RbPb2Br5 is a wide-gap material with a bandgap of around 3.51 eV. For mercury dibromide, $E_g$ = 3.6 eV. For chromic bromide, $E_g$ = 1.48 eV. The bandgap of Cs3Bi1.6Sb0.4Br9 is approximately 2.52 eV. Consider cesium bismuth bromide, which has a bandgap of 2.54 eV. $E_g$(Hg3Te2Br2) = 2.7 eV.